Eu2ZnGe2S6O
Band gap: 2.35 eV

SrNb2O6
Band gap: 4.18 eV

In(PO3)3
Band gap: 5.6 eV

Fe2TiO5
Band gap: 2.2 eV